What is the bandgap of CsPbBr1.5Cl1.5? It is about 2.72 eV.

Take the bandgap of CuCl to be 3.4 eV.

CsPbBr2.7Cl0.3 is a semiconductor with a bandgap of around 2.36 eV.

The bandgap of Cs2In2Cl6 is around 3.0 eV.

CsPbBr2Cl is known to have a bandgap of 2.57 eV.

Hg2Cl2 is a wide-gap material. Its bandgap is about 3.5 eV.